How wide is the energy gap in Ba₂Cd₂Cu₂S₅? It's around 2.21 eV.

CuSeTe is a metallic conductor, and has no energy gap.